Band gap
- zinc tin arsenide: 0.7 eV
- Ga₂GeSnSe₆: 1.98 eV
- ZrNi₂Sn: 0 eV
- TaIrSn: 2.4 eV
- BaMnSnS₄: 1.9 eV
- Ga₂Sn₂S₅: 2.14 eV